Hg3K is a metallic conductor, and has no band gap. For La2CoIrO6, the band gap is 0.26 eV. What is the band gap of Zr2Ir? It has none, as it is a metal. MoIr is a metal (Eg = 0 eV). The band gap in ZrIrSb amounts to 1.9 eV. Ge10Ir4Y5 is a metallic conductor, and has no band gap. The band gap of Sn4Ir is 0 eV, as it is metallic. Zr3Ir is a metallic conductor, and has no band gap. TiIrSb (Eg = 2.4 eV) is a semiconductor. CeIr3 is a metallic conductor, and has no band gap.